Potassium trivanadate (KV3O8)'s band gap is approximately 1.91 eV.

Ba2SrSc2Cu2S2O5's band gap is approximately 3.12 eV.

For LAO, E_g = 5.6 eV.

The conduction band of Bi7O5F11 lies 4.05 eV above its valence band.

Lanthanum lutetium oxide is characterized by a band gap of around 5.6 eV.

The band gap in bismuth manganese trioxide amounts to around 0.9 eV.